Q: What unit cell has been measured for Mg3GaNi2 (Fd-3m, 293 K)?
A: a = 11.489 Å, 15.80 Å³ per atom.

Task: give the experimental result for BaCu8P4 (I4/m).
Answer: unit cell a = 10.192 Å, c = 3.878 Å, 15.49 Å³ per atom

Q: What unit cell has been measured for Na2.5Zr2Si1.5P1.5O12 (R-3c, powder, rhombohedral NASICON, hexagonal setting, 298 K)?
A: a = 8.992 Å, c = 22.998 Å.

Task: give the experimental result for BiSCl0.399I0.601 (Pnma).
Answer: unit cell a = 8.373 Å, b = 4.109 Å, c = 10.037 Å

Task: give the experimental result for SrSi1.9898Ga0.0102 (P4132, 295 K).
Answer: unit cell a = 6.536 Å

Q: What unit cell has been measured for BaBiSe3 (P212121)?
A: a = 4.37 Å, b = 16 Å, c = 17.24 Å, 30.14 Å³ per atom.

Task: give the experimental result for Ta2H10C4Cl8O3 (P21/c, 100 K).
Answer: unit cell 15.53 Å³ per atom

Q: What unit cell has been measured for Er (P63/mmc, 43 K)?
A: a = 3.55 Å, c = 5.59 Å, 30.50 Å³ per atom.

Task: give the experimental result for Ni3Se4 (C2/m, powder).
Answer: unit cell a = 12.15 Å

Q: What unit cell has been measured for K4NiO2N18H4 (P-1)?
A: 13.71 Å³ per atom.

Q: What unit cell has been measured for BaSrTa2O7 (Immm)?
A: a = 3.994 Å, b = 7.843 Å, c = 20.161 Å, 14.35 Å³ per atom.

Task: give the experimental result for Cu12As4S13 (I-43m).
Answer: unit cell a = 10.19 Å, 18.24 Å³ per atom